Band-gap energy
- SmMo₆Se₈: 0 eV
- SmCo₉Si₄: 0 eV
- SmNbO₄: 4.95 eV
- B₄Rh₄Sm: 0 eV
- Sm₂Te₃: 0.7 eV
- SmPt₃Si: 0 eV